Eg(CsPbBrCl2) = 2.88 eV.

Pb2Ru2O6.5 is a metallic conductor, and has no bandgap.

Plumbous chloride is known to have a bandgap of around 4.88 eV.

Pb0.94Ge0.06Se exhibits a bandgap of 0.28 eV.

Lead magnoniobate exhibits a bandgap of 3.41 eV.

What is the bandgap of Na6Pb3(PS4)4? It is 2.7 eV.

The valence and conduction bands of strontium metaplumbate (SrPbO3) are separated by around 1.76 eV.

Pb4SeBr6 is a semiconductor whose bandgap is 1.6 eV.

The accepted value for the bandgap of lead diiodide is 2.32 eV.

The conduction band of PbGa4S7 lies approximately 3.08 eV above its valence band.